- CdS (F-43m, film, cubic (zincblende), optical transmission, 300 K): band gap (experimental) 2.31 eV